NdHfO2N
Band gap: 3.4 eV

LiMgN
Band gap: 3.3 eV

Zn0.07Ga0.93N0.93O0.07
Band gap: 2.89 eV

C14H14N2O2
Band gap: 2.5 eV

Zn2PN3
Band gap: 3.7 eV

Bi2O2(OH)(NO3)
Band gap: 3.24 eV